| Compound | Eg (eV) |
|---|---|
| Cu0.55Ag0.4InTe2 | 0.89 |
| Si2Sb2Te5 | 0.62 |